Co2Si is a metal (E_g = 0 eV).

Ag2SrSiS4 possesses a forbidden gap of 2.08 eV.

TiSiRu2's forbidden gap is 0.24 eV.

PrAu2Si2 is a metal, with no forbidden gap.

Another example is MgSiN2, with a forbidden gap of approximately 5.6 eV.

W3Si is a metal (E_g = 0 eV).

What is the forbidden gap of Ca2MgSi2O7? It is about 7.0 eV.

Si0.046Ge0.945Sn0.009 is a semiconductor with a forbidden gap of about 0.7 eV.

Ce2Re3Si5 is a metallic conductor, and has no forbidden gap.

E_g(CdSiO3) = 5.1 eV.